Measured properties

## Nb0.8Ta0.2Se2 (P63/mmc)
Lab-measured results
unit cell: a = 3.442 Å, c = 12.65 Å

## MnPtSn (F-43m, powder, cubic half-Heusler, 300 K)
Lab-measured results
unit cell: a = 6.25 Å

## KNaNb2O6 (Amm2, 295 K)
Lab-measured results
unit cell: a = 3.94 Å, b = 5.639 Å

## Pd (Fm-3m)
Lab-measured results
unit cell: a = 3.891 Å

## NdHg (Pm-3m)
Lab-measured results
unit cell: a = 3.779 Å, 26.98 Å³ per atom

## HgH8C4S4N6 (Pca21, 293 K)
Lab-measured results
unit cell: a = 9.034 Å, b = 8.536 Å, c = 15.758 Å, 13.21 Å³ per atom

## SmAu3Al7 (R-3c, 295 K)
Lab-measured results
unit cell: c = 20.974 Å

## In0.93Hg0.07 (I4/mmm, 78 K)
Lab-measured results
unit cell: c = 4.769 Å

## PH11C5N2O5 (P-1, 120 K)
Lab-measured results
unit cell: 9.31 Å³ per atom

## CaGeO3 (P-1)
Lab-measured results
unit cell: a = 7.269 Å, b = 7.526 Å, c = 8.094 Å

## C5H8O3N4 (P32, 150 K)
Lab-measured results
unit cell: a = 6.16 Å, c = 16.966 Å, 9.29 Å³ per atom

## C5H3F2O2 (P21/c, 296 K)
Lab-measured results
unit cell: 10.75 Å³ per atom

## Nd2PdGe6 (Cmce)
Lab-measured results
unit cell: a = 8.283 Å, b = 8.132 Å, c = 21.915 Å

## NbN0.98 (Fm-3m, film)
Lab-measured results
unit cell: a = 4.363 Å

## Cu2GeS3 (Cc)
Lab-measured results
unit cell: a = 6.449 Å, b = 11.319 Å, c = 6.428 Å

## C (Fd-3m, 293 K)
Lab-measured results
unit cell: a = 3.567 Å, 5.67 Å³ per atom

## EuTa2O6 (Pmmm)
Lab-measured results
unit cell: a = 3.877 Å, b = 3.877 Å, c = 7.796 Å, 13.02 Å³ per atom

## Ti0.03Zr0.97B2 (P6/mmm)
Lab-measured results
unit cell: a = 3.165 Å

## ZrPd3 (P63/mmc)
Lab-measured results
unit cell: a = 5.612 Å, c = 9.235 Å, 15.74 Å³ per atom

## Ba4SrTa4O15 (P-3m1)
Lab-measured results
unit cell: a = 5.76 Å, c = 11.78 Å

## Sr2CoCu2Se2O2 (I4/mmm, 298 K)
Lab-measured results
unit cell: a = 4.049 Å, c = 18.357 Å, 16.72 Å³ per atom

## GdFe2BiO6 (Pnma)
Lab-measured results
unit cell: a = 5.629 Å

## VO2 (Pnma)
Lab-measured results
unit cell: c = 4.899 Å

## CaAs2O6 (P-31m, powder)
Lab-measured results
unit cell: a = 4.826 Å, c = 5.082 Å